The accepted value for the bandgap of Ta2O5 is approximately 4.0 eV.

With a bandgap of 2.1 eV, YbFeO3 is a semiconductor.

What is the bandgap of NpSn3? It has none, as it is a metal.

The bandgap of NpBe13 is 0 eV, as it is metallic.

What is the bandgap of ThNi5? It has none, as it is a metal.

With a bandgap of around 0.46 eV, ZrNiSn is a narrow-gap material.

LaNi3Cu2 is a metal (Eg = 0 eV).

Sr2Ni0.6Zn0.4TeO6 has a 3.8 eV bandgap.

Eg(NiC2(SN)2) = 2.5 eV.

HoNiSb has a 0.15 eV bandgap.